Band gap
- Sr4V2(Se2O7)3: 2.66 eV
- Sr0.5Rb0.5BiO3: 0 eV